LiMgP is a semiconductor. Its bandgap is approximately 2.43 eV.

The bandgap of LiTaO₃ is 4.7 eV.

LiVO₃ has a 3.1 eV bandgap.

The conduction band of Li₂HgGeSe₄ lies around 2.27 eV above its valence band.